Table 1. Energy gap of some solids
Material	E_g (eV)
Ni₂Mo₃O₈	1.7
HoMo₆Se₈	0